Laboratory data

Experiment gives C2H6AlBr3Te (Pbcm, 100 K) a unit cell of a = 6.562 Å, b = 13.4 Å, c = 10.724 Å.
Experiments find that PbSe0.258S0.742 (Fm-3m) has a unit cell of a = 5.996 Å.
Experiments find that PrB2C2 (P4/mbm) has a unit cell of c = 3.81 Å.
Experiments find that Ba2YNbO6 (Fm-3m, powder, 295 K) has a unit cell of a = 8.434 Å.
Experiments find that EuGaGe (P63/mmc) has a unit cell of c = 18.041 Å.
Experiments find that Nb0.2Ta0.8S2 (R3m, 3-layer polytype) has a unit cell of a = 3.34 Å, c = 17.88 Å.
Experiment gives ThOs2Si2 (I4/mmm) a unit cell of c = 9.81 Å.
Experiment gives KLaTe2 (R-3m) a unit cell of a = 4.666 Å.
Experiment gives S (P21/c) a unit cell of 26.50 Å³ per atom.
Experiments find that Al2Fe2Bi2O9 (Pbam) has a unit cell of a = 7.861 Å, b = 8.275 Å, c = 5.854 Å.
Experiment gives CaAsH3O5 (Pbcn) a unit cell of a = 6.904 Å, b = 7.935 Å, c = 16.161 Å, 11.07 Å³ per atom.
Experiments find that Li2SiO3 (Cmc21) has a unit cell of a = 9.36 Å, b = 5.395 Å, c = 4.675 Å, 9.84 Å³ per atom.